Reported measurements

compound & method & magnetic order \\
\hline
DyZn (Pm-3m) & experiment & ferromagnetic \\